In0.91Ga0.09As's bandgap is 0.47 eV.

The accepted value for the bandgap of YInO₃ is around 3.8 eV.

The bandgap of Ba₃In₂O₆ is about 2.8 eV.

What is the bandgap of Ce₃In? It has none, as it is a metal.